How wide is the gap in TmSbPd? It's approximately 0.09 eV.

TlBiP2S6 exhibits a gap of 1.81 eV.